According to lab measurements, BaYb2CoO5 (Pnma) has a unit cell of a = 12.138 Å, b = 5.662 Å, c = 7.004 Å.